Gd₂CuO₄'s band gap is 1.41 eV.

For Gd₂MoO₆, Eg = 3.28 eV.